Band gap
- Li2MnSn3S8: 1.28 eV
- Sr2ZnGe2OS6: 3.3 eV
- ZnCe6Si2S14: 1.8 eV
- Ag0.5In0.5ZnS2: 1.95 eV
- Ce2SiS5: 2.34 eV
- Cs2Hg6S7: 1.63 eV
- TlSbS2: 1.56 eV
- ZrSSe: 1.46 eV
- AgBi3S5: 0.6 eV
- K2Cu2GeS4: 2.3 eV